TiGe2 is a metal, with no energy gap.

The energy gap of CsTi0.5W1.5O6 is about 3.5 eV.